For TlGaSnSe4, $E_g$ = 1.95 eV.

The conduction band of Tl2TeBr6 lies approximately 2.06 eV above its valence band.

For TlSn2I5, the band gap is 2.14 eV.

Another example is Tl4PbSe3, with a band gap of around 0.34 eV.

For TlMo6Se8, the band gap is zero.

The band gap in thallium(I) bromide (TlBr) amounts to approximately 2.68 eV.

Hg5Tl7 is a metallic conductor, and has no band gap.

Tl2SnSe3 exhibits a band gap of approximately 1.3 eV.

Consider Tl2Sn2S5, which has a band gap of 1.17 eV.

Dithallium tritelluride is known to have a band gap of about 0.7 eV.